Band gap
- SnSe2: 1.0 eV
- Y4O4Se2.83: 1.28 eV